BaGa2SiSe6 is a semiconductor with a band gap of 2.88 eV.

The band gap in gallium telluride (GaTe) amounts to 1.66 eV.

BaGa2SnSe6 exhibits a band gap of 1.95 eV.

Zn0.76Ga0.24N0.24O0.76's band gap is 2.83 eV.